The energy gap is 2.6 eV for Mn₃TeO₆, 2.5 eV for MnGeN₂, 1.29 eV for Ca₃Mn₂O₇, 1.43 eV for AgMnO₂, 1.7 eV for ZnMn₂O₄, 2.21 eV for Cu₂MnGeS₄, 0 eV for Cu₂MnAl, 0 eV for Mn₃Ge, 0 eV for MnSi and 0 eV for MnHg.